Bi2OS2
Band gap: 0.99 eV

GdV2BiO8
Band gap: 2.6 eV